The band gap is 3.3 eV for tetrapotassium hexaniobate and 4.8 eV for scandium niobate (ScNbO₄).